It takes 0.95 eV to lift an electron across the band gap of RbCuZrSe3.

For BaZr0.84Fe0.16O3, Eg = 3.0 eV.

NiZr has a band gap of 0 eV. It is a metal.

BaHf0.365Zr0.635S3 is a semiconductor with a band gap of 1.89 eV.

IrSiZr is a metal, with no band gap.

The band gap of Hg3Zr is 0 eV, as it is metallic.